[measured] Bi0.75Sb1.25Te0.5Se2.5 (R-3m): unit cell = a = 4.12 Å, c = 29.16 Å
[measured] SnGa6Te10 (P3221, powder, filled beta-Mn type, SnAl6Te10 type, 295 K): unit cell = a = 14.439 Å, c = 17.708 Å
[measured] CsSb (P212121): unit cell = a = 7.576 Å, b = 7.345 Å, c = 13.273 Å
[measured] CaGe2 (R-3m, 6-layer polytype, film): unit cell = a = 4.01 Å, c = 30.6 Å